PbVO2(SeO3)F is a semiconductor. Its band gap is 2.69 eV.

PrVO4 has a 3.06 eV band gap.